Take the band gap of Cs2ZnSn3Se8 to be 2.12 eV.

ZnS exhibits a band gap of 3.67 eV.

The valence and conduction bands of Zn0.4Mg0.6WO4 are separated by 4.76 eV.

For Li2ZnGeSe4, $E_g$ = 2.5 eV.

For LiZnP, $E_g$ = 2.04 eV.

Going from ZnV2O6 to Zn(IO3)2, the band gap rises from 2.09 eV to 3.9 eV.

ZnCdSe2 has a 2.1 eV band gap.

Li0.95Zn0.05Ge1.95Ga0.05N3 has a 3.81 eV band gap.

The valence and conduction bands of Zn5CdSe6 are separated by approximately 2.43 eV.